The accepted value for the bandgap of Ni0.5Zn0.5Fe2O4 is 2.02 eV. The valence and conduction bands of ZnTe are separated by 2.26 eV. Zn0.83Cd0.17Se is a semiconductor with a bandgap of approximately 2.49 eV. HfZn2 has no bandgap: it is a metal.